Sr4Sc2O6Ni2P2 is a metal, with no band gap. SrTmCuS3 has a 2.57 eV band gap.